{"formula": "AgCrSe2 (R3m, powder)", "source": "experimental", "unit cell": "a = 3.68 Å, c = 21.217 Å"}
{"formula": "Ni2Mo3N (P4132, powder)", "source": "experimental", "unit cell": "a = 6.634 Å"}
{"formula": "GeH4C5SNClO (P21/c, 100 K)", "source": "experimental", "unit cell": "13.65 Å³ per atom"}
{"formula": "Pd0.94835Ag0.05165 (Fm-3m, film)", "source": "experimental", "unit cell": "a = 3.896 Å"}
{"formula": "Tl2O3 (Ia-3)", "source": "experimental", "unit cell": "a = 10.543 Å, 14.65 Å³ per atom"}
{"formula": "CsVP2O7 (P21/c)", "source": "experimental", "unit cell": "14.11 Å³ per atom"}
{"formula": "Y2Ge2O7 (P43212)", "source": "experimental", "unit cell": "a = 6.802 Å"}
{"formula": "AgC5O3N3H5Cl (P21212, 298 K)", "source": "experimental", "unit cell": "a = 7.832 Å, b = 13.343 Å, c = 8.27 Å, 12.00 Å³ per atom"}
{"formula": "CoCrFeNi (Fm-3m, fcc solid solution)", "source": "experimental", "unit cell": "a = 3.57 Å"}
{"formula": "BaZrS3 (Pnma, powder)", "source": "experimental", "unit cell": "a = 7.064 Å, b = 9.984 Å, c = 7.022 Å"}
{"formula": "Nd4CuTe5Cl3O15 (C2, 293 K)", "source": "experimental", "unit cell": "16.89 Å³ per atom"}
{"formula": "Ag3SnP7 (P21/m)", "source": "experimental", "unit cell": "19.82 Å³ per atom"}
{"formula": "LuNiSb (F-43m, powder, 295 K)", "source": "experimental", "unit cell": "a = 6.226 Å"}
{"formula": "Mo0.99Nb0.01Se2 (P63/mmc)", "source": "experimental", "unit cell": "a = 3.292 Å, c = 12.913 Å"}
{"formula": "Ag7Hf6F31 (R-3)", "source": "experimental", "unit cell": "a = 13.938 Å, c = 9.787 Å"}
{"formula": "La0.2Ba0.8TiO3 (Pm-3m)", "source": "experimental", "unit cell": "a = 3.984 Å"}